Mn₄Ta₂O₉ is a wide-gap material. Its bandgap is around 3.5 eV. Another example is Sr₂YTaO₆, with a bandgap of about 4.7 eV. FeTa₃S₆ has a bandgap of 0 eV. It is a metal. The bandgap of TaNi₂Al is 0 eV, as it is metallic.